Experimental results

[experimental] GdCo5 (P6/mmm): saturation moment per atom = 0.2283 μB
[experimental] EuFe0.25Ru1.75As2 (I4/mmm, 2 K): saturation moment per atom = 1.352 μB
[experimental] NdAlSi (I41md, noncentrosymmetric tetragonal I4_1md, 2 K): saturation moment per atom = 0.9667 μB
[experimental] VFeCoSi (Fm-3m, 10 K): saturation moment per atom = 0.525 μB
[experimental] FeGe (P213, cubic B20): saturation moment per atom = 0.5 μB
[experimental] Co2MnSi (Fm-3m, L2_1 full Heusler): saturation moment per atom = 1.275 μB
[experimental] MnCo1.75Fe0.25Ge (Fm-3m, 5 K): saturation moment per atom = 1.212 μB
[experimental] Mn5Si0.9P0.1B2 (I4/mcm, 5 K): saturation moment per atom = 0.7375 μB
[experimental] MnInNi2 (Fm-3m, 5 K): saturation moment per atom = 1.028 μB
[experimental] CeFe9Si4 (I4/mcm, tetragonal, ordered NaZn13-derived, 10 K): saturation moment per atom = 0.4071 μB
[experimental] UCoGa (P-62m): saturation moment per atom = 0.2167 μB
[experimental] ZnCr2Se4 (Fd-3m, spinel, 5 K): saturation moment per atom = 0.82 μB